For SrCdGeS₄, the forbidden gap is 2.6 eV.

Consider SrPbO₃, which has a forbidden gap of around 1.76 eV.

Sr₂Sb₂O₇'s forbidden gap is 4.0 eV.

For SrIrO₃, the forbidden gap is zero.

SrSe is a wide-gap material whose forbidden gap is 3.81 eV.

Sr₃Ti₂O₇ possesses a forbidden gap of 3.2 eV.

Another example is Sr₂CaWO₆, with a forbidden gap of approximately 3.6 eV.

What is the forbidden gap of SrB₆? It is about 1.0 eV.

The forbidden gap in Ag₂SrSiS₄ amounts to about 2.08 eV.

Sr₂CaMoO₆ is a semiconductor whose forbidden gap is 2.7 eV.